Band gap
- SrFe2P2: 0 eV
- strontium chloride (SrCl2): 7.5 eV
- SrPd3O4: 0.22 eV
- strontium bismuth niobate (SrBi2Nb2O9): 3.43 eV
- Sr3GeOSe4: 3.52 eV
- Sr2ScO3CuSe: 2.95 eV